Experimental results

## BaTiO3 (R3m, powder, 175 K): Median linear compressibility of rhombohedral BaTiO3 perpendicular to its polar axis, along pseudocubic [1 -2 1], under hydrostatic pressure up to about 2.5 GPa at 175 K (positive means it shortens under pressure)
Experimental results
value: 2.71 1/TPa